Band gap
- Cu3N: 1.75 eV
- Cu2BaSnSe2S2: 1.63 eV
- Ba2ThCu2S5: 1.86 eV
- CuTe2I: 1.2 eV
- LaNi4Cu: 0 eV
- CuGe2P3: 0.9 eV
- Hf3Fe(CuS4)2: 0.22 eV
- Y0.667Cu3Ti4O12: 1.8 eV
- Cu0.59Ga0.575Ge0.42S2: 2.41 eV
- BiCuOS0.5Se0.5: 0.89 eV